According to lab measurements, InGaP2 (F-43m, contactless electroreflectance, 300 K) has a band gap of 1.89 eV.
In the laboratory, CsPbBr1.5Cl1.5 (Pnma, diffuse reflectance) shows a band gap of 2.6 eV.
In the laboratory, MoSe2 (P63/mmc, monolayer, single-layer 1H, scanning tunnelling spectroscopy, 77 K) shows a band gap of 2.0 eV.
In the laboratory, Fe2SiSe4 (Pnma, olivine-type orthorhombic, diffuse reflectance spectroscopy) shows a band gap of 0.66 eV.
According to lab measurements, Zn2NBr (Pna21) has a band gap of 3.28 eV.
In the laboratory, Zn0.9546Cd0.0454O (P63mc, optical transmission) shows a band gap of 3.22 eV.
In the laboratory, GeAs (C2/m, film, 42 nm, room-temperature photoluminescence, 295 K) shows a band gap of 0.77 eV.
According to lab measurements, MgCu2O3 (Pmmn) has a band gap of 1.0 eV.
According to lab measurements, Ti0.9808Bi0.0192O2 (I41/amd, diffuse reflectance edge) has a band gap of 2.9 eV.
In the laboratory, Ti0.988Nb0.012O2 (I41/amd, doped, anatase, spectroscopic ellipsometry) shows a band gap of 3.15 eV.
According to lab measurements, SrCuSF (P4/nmm) has a band gap of 3.1 eV.
In the laboratory, Ni0.984Li0.016O (R-3m, diffuse reflectance) shows a band gap of 3.85 eV.
In the laboratory, Cs(SbS2)2 (P-1, experimental gap quoted from McCarthy and Kanatzidis) shows a band gap of 2.05 eV.
According to lab measurements, Si3N4 (Fd-3m, powder, cubic spinel, soft X-ray absorption and emission spectroscopy) has a band gap of 4.8 eV.
In the laboratory, LuVO4 (I41/amd, luminescence excitation spectra) shows a band gap of 3.87 eV.
In the laboratory, Ba0.48Sr0.52Si2 (Pnma, orthorhombic BaSi2-type, optical transmission, 300 K) shows a band gap of 1.4 eV.